Reported measurements

[experimental] CaFeSeO (Pnma, orthorhombic layered, corner-shared FeSe2O2 tetrahedra, single-crystal optical absorption, 300 K): band gap = 1.8 eV
[experimental] Ca2Sb2O2S3 (C2/c, powder, diffuse reflectance, 295 K): band gap = 2.4 eV
[experimental] Cu(OH)Cl (P21/c, powder, monoclinic Phase-I, UV/Vis absorption): band gap = 2.4 eV
[experimental] CaFeOSe (Cmc21, powder, polar orthorhombic layered polymorph (Cmc21), diffuse reflectance UV-visible spectroscopy): band gap = 2.1 eV
[experimental] CoCu2O3 (Pmmn, nanostructure, diffuse reflectance): band gap = 1.3 eV
[experimental] Sb2Se3 (Pnma, film, orthorhombic, external quantum efficiency): band gap = 1.2 eV
[experimental] Zn0.999Pd0.001O (P63mc, nanostructure, UV-vis absorption, 295 K): band gap = 3.1 eV
[experimental] Pb3.0SBr1.2I2.8 (P21/m, monoclinic Pb3SBrI3 type, diffuse reflectance): band gap = 2.3 eV
[experimental] LiNb0.55Ta0.45O3 (R3c, UV absorption edge): band gap = 4.0 eV
[experimental] Zn0.9Ga0.1N0.1O0.9 (P63mc, diffuse reflectance): band gap = 2.8 eV
[experimental] HfTe5 (Cmcm, magneto-infrared Landau level spectroscopy, 4.2 K): band gap = 0.005 eV
[experimental] In2CuAgSe4 (I-42d, optical transmission, 300 K): band gap = 1.1 eV
[experimental] YCuOSe (P4/nmm, powder, tetragonal layered LaCuOS-type, diffuse reflectance): band gap = 2.6 eV
[experimental] Ga0.6In1.4Se3 (P61, position of the exponential absorption edge (optical pseudogap), in the basal plane, 295 K): band gap = 2.1 eV
[experimental] NbO2F (Pm-3m, UV-vis diffuse reflectance): band gap = 3.3 eV
[experimental] CuIn5Te8 (I-42m, UV-vis absorption): band gap = 0.9 eV